The valence and conduction bands of Na3PS4 are separated by 4.05 eV.

For NaSn0.5Fe0.5S2, the energy gap is 1.5 eV.